{"formula": "Si (Fd-3m)", "source": "lab-measured", "electronic permittivity": 12}